SrCdSnS4 possesses a band gap of approximately 2.05 eV.

The band gap is 2.52 eV in Cd4GeS6, against 2.05 eV in Cu2CdGeS4.

Al2CdSe4 is a semiconductor whose band gap is around 2.95 eV.